| Material | Energy gap (eV) |
|---|---|
| Zn0.4Mg0.6WO4 | 4.76 |
| LiH3(SeO3)2 | 4.9 |
| Sr3.00N0.92O0.060Sb1.00 | 1.15 |
| V5O9 | 0.2 |